The band gap is 3.39 eV in SrMnGe2O6, against 2.9 eV in Zn2In2O5.